Table 1. Gap of some solids
Material	$E_g$ (eV)
AgBiSeO	0.95
Cs3Sb0.48Bi1.52Cl9	2.88
Bi₂Pd	0
Hg₃Bi₂S₂Cl₈	3.26